{"formula": "Fe (Fm-3m, film): Spin moment per Fe atom in the ferromagnetic high-spin state of fcc-type Fe (2-4 monolayer films on Cu(001), tetragonally expanded)", "source": "measured", "value [muB]": 2.8}
{"formula": "MnPd (P4/mmm): Ordered moment per Mn atom (given as 2S, ±0.2) in antiferromagnetic tetragonal MnPd, one value quoted for the whole off-stoichiometric range from 45 to about 65.5 at.% Pd; it probably falls slightly on the Mn-rich side, below 50 at.% Pd. It is not the moment of an antisite atom itself", "source": "measured", "value [muB]": 4}
{"formula": "Sr2FeO4 (I4/mmm, powder, 1.8 K): Largest ordered moment per Fe atom (major axis of the spin ellipse, along [1-10]) in the elliptical cycloidal spiral with k = (0.137, 0.137, 0), at 1.8 K in zero field; best-fitting model, with spins in the ab plane", "source": "measured", "value [muB]": 3.46}
{"formula": "BaYCo2O5 (P4/mmm, powder, 25 K): Ordered moment on the Co3+ site at 25 K in the G-type antiferromagnetic state, where Co2+/Co3+ charge order (below 220 K) has split the Co into two sites and distorted the cell to Pmma", "source": "measured", "value [muB]": 2.7}